Table 5. Band-gap energy of some solids
Material	Eg (eV)
Ca3Cu2O4Cl2	1.4
neodymium sesquioxide	4.6
diarsenic trioxide (As2O3)	4.0
magnesium molybdate (MgMoO4)	4.97
CsBe2BO3F2	8.23
Ca2CdTeO6	3.9